Reported measurements

Measurements on La4InSbS9 (P41212, 293 K) yield a unit cell of a = 10.273 Å, c = 28.312 Å, 24.90 Å³ per atom. By experiment, one obtains for Al1.9916Cr0.0084O3 (R-3c, doped, corundum, hexagonal setting, 298.15 K) a unit cell of a = 4.761 Å, c = 12.996 Å. By experiment, one obtains for MoS0.4Se1.6 (P63/mmc) a unit cell of c = 12.858 Å. Measurements on H5C3IN2 (P21/c, 110 K) yield a unit cell of 12.82 Å³ per atom. Measurements on LiUF5 (I41/a) yield a unit cell of a = 14.884 Å, c = 6.547 Å, 12.95 Å³ per atom. Measurements on Cu30Ni29Sn41 (P63/mmc) yield a unit cell of a = 4.156 Å, c = 5.154 Å. By experiment, one obtains for UFeB4 (Pbam) a unit cell of a = 5.887 Å, b = 11.412 Å, c = 3.436 Å. Measurements on Ca6MnN5 (P63/mcm, powder) yield a unit cell of a = 6.227 Å, c = 12.312 Å. Measurements on K2HgO2 (I4/mmm) yield a unit cell of a = 3.928 Å, c = 13.88 Å, 21.42 Å³ per atom. Measurements on P3N5 (Cc) yield a unit cell of 12.21 Å³ per atom. By experiment, one obtains for HoSnPt (P-62m) a unit cell of a = 7.418 Å, c = 3.966 Å, 21.00 Å³ per atom. By experiment, one obtains for Cd2GaAgS4 (Pmn21, 293 K) a unit cell of a = 8.139 Å, b = 6.939 Å, c = 6.601 Å, 23.30 Å³ per atom. Measurements on Si (P-3m1) yield a unit cell of a = 9.937 Å, c = 15.994 Å, 23.58 Å³ per atom. By experiment, one obtains for BaMnTe0.86S1.14 (Cmcm, 293 K) a unit cell of a = 4.495 Å, b = 14.537 Å, c = 7.141 Å. By experiment, one obtains for C5H6 (R-3, 90 K) a unit cell of a = 15.979 Å, c = 5.582 Å, 9.35 Å³ per atom. Measurements on V3Ge (Pm-3n, powder) yield a unit cell of a = 4.77 Å.